| Compound | Band gap (eV) |
|---|---|
| Cs₂FeP₂Se₆ | 2.02 |
| Pb₇Bi₄Se₁₃ | 0.29 |